## HgO (Pnma, powder)
Lab-measured results
bulk modulus: 44 GPa

## UN (Fm-3m)
Lab-measured results
bulk modulus: 206 GPa